Experiment gives P2H12PbC4S4O4 (Pbcn, 296 K) a unit cell of a = 17.738 Å, b = 9.218 Å, c = 9.216 Å, 13.95 Å³ per atom.

Experiment gives V6O13 (C2/m) a unit cell of a = 11.922 Å, b = 3.68 Å, c = 10.138 Å.

Experiment gives Nb3Pt0.98Rh0.02 (Pm-3n) a unit cell of a = 5.157 Å.

Experiments find that HfGaPd (P-62c, 293 K) has a unit cell of a = 7.157 Å, c = 6.894 Å, 16.99 Å³ per atom.

Experiment gives CdHg2SeO6 (P-1) a unit cell of a = 6.91 Å, b = 7.179 Å, c = 7.456 Å.

Experiment gives Nb0.28Mo0.72B2 (P6/mmm) a unit cell of a = 3.068 Å.

Experiments find that SbSBr (Pnma) has a unit cell of a = 8.178 Å, b = 3.934 Å, c = 9.7 Å, 26.01 Å³ per atom.

Experiments find that TmFeGe2O7 (P21/m) has a unit cell of 12.20 Å³ per atom.